Laboratory data

As measured, HBr (Cmc21) is found to have a unit cell of a = 6.12 Å, b = 5.44 Å, c = 5.61 Å, 23.4 Å³ per atom.
CaFe4As3 (Pnma, 100 K) was studied experimentally, and its unit cell equals a = 11.86 Å, b = 3.73 Å, c = 11.56 Å, 16.0 Å³ per atom.